TiCoO3 (R-3, along c): Rise of the antiferromagnetic Néel temperature (37 K) per GPa of uniaxial compression along the c axis, dTN/dp_c, in the zero-pressure limit; positive means compression raises TN. Obtained from measured thermal expansion and specific heat through the Ehrenfest relation, not under applied stress | experimental | value 2.1 K/GPa
W (Im-3m): Slope dTm/dP of tungsten's melting temperature with pressure, from a melting curve measured up to 6 GPa (60 kbar); uncertainty ±35 K/GPa, positive means the melting point rises under pressure | experimental | value 70 K/GPa
NbB2 (P6/mmm, polycrystal): Slope of the superconducting transition temperature of Nb-deficient Nb0.93B2 with pressure, dTc/dP, from the resistive onset (7.7 K at 3 GPa), linear up to 39 GPa; negative means Tc falls on compression | experimental | value -0.086 K/GPa
PbSe (Fm-3m, powder): Clapeyron slope dT/dP of the boundary between rock-salt PbSe and the high-pressure phase PbSe-II, from the onset pressures at 150 K and 298 K (positive: the transition pressure rises with temperature) | experimental | value 151 K/GPa
Cu(AsO2)2 (P42/mbc): Slope of the ferromagnetic Curie temperature of CuAs2O4 (about 7.4 K at ambient pressure) under hydrostatic pressure, not biaxial strain, linear up to 1.2 GPa; positive means that compression raises the Curie temperature (uncertainty 0.05 K/GPa) | experimental | value 1.35 K/GPa
GdMgAg (P-62m, polycrystal): change of the Curie temperature with hydrostatic pressure | experimental | value -5.1 K/GPa
La(FeP3)4 (Im-3): Slope of the resistive superconducting transition temperature of LaFe4P12 with hydrostatic (not uniaxial) pressure, from 0 to 2 GPa; positive means Tc rises under compression | experimental | value 0.71 K/GPa
NbO2 (P42/mnm): Fall per GPa of applied pressure in the Nb-Nb pairing (metal-semiconductor) transition temperature, below which metallic rutile NbO2 distorts to the I41/a phase; positive means the temperature falls, from 1067 K at ambient pressure | experimental | value 16 K/GPa
V (Im-3m): Initial slope dTm/dP of the melting temperature of bcc vanadium near zero pressure (positive: melting point rises with pressure), from isobaric-heating measurements | experimental | value 32.6 K/GPa
CeRhIn5 (P4/mmm, in the basal plane): Initial slope dTN/dp of the antiferromagnetic Néel temperature (3.8 K) of CeRhIn5 for uniaxial pressure along one direction in the (001) plane, uncertainty 0.1 K/GPa. Positive pressure is compressive, so in-plane compression lowers TN; equal biaxial pressure would give twice this slope. From thermal expansion and specific heat anomalies by the Ehrenfest relation, with no stress applied | experimental | value -0.7 K/GPa
Mg (P63/mmc): Initial slope dTm/dP of the melting temperature of hcp magnesium with pressure, at zero pressure, from earlier resistivity measurements (positive: pressure raises the melting point; uncertainty 2 K/GPa) | experimental | value 60 K/GPa
FePt (P4/mmm): Slope of the ferromagnetic Curie temperature of ordered FePt with pressure, dTc/dP, almost linear up to 12 GPa (negative: Tc falls under compression) | experimental | value -5.98 K/GPa